Experiments find that EuIn2P2 (P63/mmc, along c, by magnetic susceptibility, on a single crystal) has a Curie-Weiss temperature of 24 K. Experiments find that MnAl2O4 (Fd-3m, by SQUID magnetometry, on a single crystal) has a Curie-Weiss temperature of -139 K. Experiments find that ErAgGe (P-62m, along c, from the magnetic susceptibility, on a single crystal) has a Curie-Weiss temperature of -36.4 K. Experiments find that Tl2Mn2O7 (Fd-3m) has a Curie-Weiss temperature of 175 K. Experiments find that ErAgGe (P-62m, a mean over directions, from the magnetic susceptibility, on a single crystal) has a Curie-Weiss temperature of -10.9 K. Experiment gives Cu2FeSiS4 (Pmn21, from the magnetic susceptibility, on a polycrystal) a Curie-Weiss temperature of -19.5 K. Experiments find that NiWO4 (P2/c, along c, by magnetic susceptibility, on a single crystal) has a Curie-Weiss temperature of -91 K. Experiment gives MnNb2O6 (Pbcn, by magnetic susceptibility, on a powder) a Curie-Weiss temperature of -24.5 K. Experiment gives FeAgO2 (P63/mmc, from the magnetic susceptibility, on a powder) a Curie-Weiss temperature of -122 K. Experiments find that DyCo2Ge2 (I4/mmm, give or take 2.4, from the magnetic susceptibility, on a single crystal, for Dy) has a Curie-Weiss temperature of -16 K. Experiments find that Sr2CuWO6 (I4/m) has a Curie-Weiss temperature of -116 K. Experiments find that ZnFe2O4 (Fd-3m, roughly, the lowest of crystals that differ in disorder, from the magnetic susceptibility) has a Curie-Weiss temperature of -25 K. Experiment gives EuNiGe3 (I4mm, along a, from the magnetic susceptibility, on a single crystal, for Eu) a Curie-Weiss temperature of 3.4 K. Experiment gives HgCr2S4 (Fd-3m, by magnetic susceptibility, on polycrystals and single crystals) a Curie-Weiss temperature of 140 K. Experiments find that EuPd2Sb2 (P4/nmm, along c, from the magnetic susceptibility, on a single crystal) has a Curie-Weiss temperature of -12.9 K. Experiment gives MnO (Fm-3m) a Curie-Weiss temperature of -548 K.